La3WO6Cl3 has an energy gap of 3.84 eV. La4As3 is a metallic conductor, and has no energy gap.